E_g(dysprosium orthoniobate (DyNbO4)) = 4.93 eV. ZnDy2S4 has a wider band gap (3.1 eV) than Cu3DyS3 (1.6 eV). What is the band gap of DyMo6S8? It has none, as it is a metal. CsDyZnS3 has a band gap of 3.84 eV. Dysprosia and dysprosium oxychloride (DyOCl) have band gaps of 5.0 and 5.72 eV, respectively. CsZnDyTe3 exhibits a band gap of 2.12 eV. The band gap in BaCuTeF amounts to approximately 2.3 eV. What is the band gap of Ag3CuS2? It is around 1.05 eV.